RuSiTa has no forbidden gap: it is a metal. Barium silicide has a wider forbidden gap (1.3 eV) than elemental silicon (Si) (1.12 eV). The forbidden gap of Ir₃Si₅Y₂ is 0 eV, as it is metallic. NpNiSi₂ has no forbidden gap: it is a metal. For CaIrSi₃, the forbidden gap is zero. What is the forbidden gap of dinickel silicide? It has none, as it is a metal. For Y₄S₃(Si₂O₇), the forbidden gap is about 3.6 eV. The forbidden gap of pentamolybdenum trisilicide (Mo₅Si₃) is 0 eV, as it is metallic. Silicon phosphide (SiP) (Eg = 1.71 eV) is a semiconductor.